What is the band gap of CdMo6S8? It has none, as it is a metal. The valence and conduction bands of VMoO5 are separated by 1.6 eV. Mo0.91W0.09Te2 has a band gap of 0.98 eV. Dy2Mo2O7 is characterized by a band gap of about 0.17 eV. Mo3Tc is a metallic conductor, and has no band gap. Take the band gap of BaMoO4 to be about 4.43 eV. Gd2MoO6 exhibits a band gap of around 3.28 eV. The conduction band of RbMoO3(IO3) lies 3.1 eV above its valence band. MoC0.5B0.5 is a metal, with no band gap. Mo3Re has a band gap of 0 eV. It is a metal.